Values from experiment

- BiOBr0.625I0.375 (P4/nmm, diffuse-reflectance absorption edge): band gap (experimental) 1.84 eV